Rb2TeBr6
Energy gap: 2.19 eV

K2TeBr6
Energy gap: 2.17 eV

TlBr
Energy gap: 2.68 eV

Cs2SnI3Br3
Energy gap: 1.43 eV